Table 4. Band gap of some solids
Material	E_g (eV)
RhW	0
W3Si	0
CsHf0.5W1.5O6	3.5
LaWN3	1.2
Pb2WO5 (C2/m)	3.9
Ba0.75Sr1.25ZnWO6	3.58